| Material | Bandgap (eV) |
|---|---|
| LaNb₃O₉ | 3.22 |
| LaS1.86Se0.14 | 2.5 |
| LaC₂ | 0 |
| Ir₃La | 0 |
| LaCu₆ | 0 |
| LaTaON₂ | 2.0 |